Band gap
- KAl0.33Te1.67O6: 2.05 eV
- argon: 14.2 eV
- arsenic(III) sulfide (As2S3): 2.5 eV
- In0.99Ga0.01As: 0.41 eV
- In0.7Ga0.3As: 0.58 eV
- Pb19As26S58: 1.59 eV